| formula | saturation moment per atom [μB], measured |
|---|---|
| Co1.7MnGa1.3 (Fm-3m, 5 K) | 0.59 |
| Sc2MnSe4 (Fd-3m, 0.5 K) | 0.68 |
| CoRhMnGe (F-43m, LiMgPdSn-type (Y-type) cubic Heusler, 5 K) | 1.2 |
| HoFe9.5Mo2.5 (I4/mmm, 5 K) | 0.11 |
| Ni2MnSb (Fm-3m) | 0.81 |
| MnPtGa (P63/mmc, powder, Ni2In type, 4 K) | 0.88 |
| MnCoGe (P63/mmc, hexagonal Ni2In-type) | 0.93 |
| TbMgCo4 (F-43m, powder, 10 K) | 0.47 |
| KYbO2 (R-3m, powder, 0.54 K) | 0.37 |
| EuCo1.92As2 (I4/mmm, body-centered tetragonal ThCr2Si2 type, 2 K) | 1.5 |
| Co2MnAl (Fm-3m, polycrystal, 5 K) | 0.99 |
| Mn5Si0.2P0.8B2 (I4/mcm, 5 K) | 0.73 |